LaRhP has no energy gap: it is a metal. Ge₅Ir₃La₂ is a metal ($E_g$ = 0 eV). For LaTe, the energy gap is zero. La₅Si₃ is metallic, so its energy gap is 0 eV. LaPt₂Ge₂ is a metallic conductor, and has no energy gap. For LaRh₃B, the energy gap is zero. LaPt₃Si has an energy gap of 0 eV. It is a metal. LaAuSb₂ is a metal, with no energy gap. LaZn₁₁ is a metal ($E_g$ = 0 eV). What is the energy gap of LaRu₄As₁₂? It has none, as it is a metal.